The valence and conduction bands of Sr3V2O8 are separated by 3.75 eV. The accepted value for the energy gap of SrZn2P2 is 1.7 eV. Sr2SnS3F2 has a 3.06 eV energy gap. SrFBiS2 has a 1.07 eV energy gap. The valence and conduction bands of KSrPS4 are separated by approximately 3.92 eV. Take the energy gap of Li2SrSnS4 to be 3.1 eV.